The band gap is 0 eV for EuNi2P2 and 0.9 eV for germanium phosphide (GeP).